The bandgap of Mg₂In is 0 eV, as it is metallic. Eg(Cu0.2Ag0.8InTe2) = 0.93 eV.